It takes 1.33 eV to lift an electron across the forbidden gap of In2FeS3.6Se0.4. For CuIn3Se5, the forbidden gap is around 1.21 eV. Zn2InGaO5 (E_g = 3.23 eV) is a wide-gap material. Gd2InSbO7 has a forbidden gap of 2.9 eV. ZnIn2S4 (hexagonal) is a semiconductor whose forbidden gap is 2.29 eV. In0.8Ga1.2HgSe4's forbidden gap is 1.89 eV. The forbidden gap of CePtIn is 0 eV, as it is metallic. It takes 0.96 eV to lift an electron across the forbidden gap of silver indium ditelluride (AgInTe2). Consider copper indium telluride (CuInTe2), which has a forbidden gap of 0.95 eV. Ga0.4In1.6Se3 is a semiconductor whose forbidden gap is 2.04 eV.